RhTeCl's band gap is 0.7 eV. How wide is the band gap in silver telluride? It's about 0.06 eV. The band gap of Sr2Ni0.2Zn0.8TeO6 is around 4.05 eV. AgIn5Te8 (alloy) has a 0.99 eV band gap.